Some typical values of the bandgap are 0 eV for PrV2Al20, 4.91 eV for CASN, 0 eV for CeCu3Al2 and 2.9 eV for VAl(TeO4)2.